CoGeY
Band-gap energy: 0 eV

YTiO3
Band-gap energy: 1.0 eV

YPtSb
Band-gap energy: 0.16 eV

Y2C3
Band-gap energy: 0 eV

YMnO3
Band-gap energy: 1.28 eV

YOF
Band-gap energy: 7.2 eV